Experimental results

compound, source, optical gap [eV]
"SnO2 (P42/mnm, powder, diffuse reflectance)", experimental, 3.63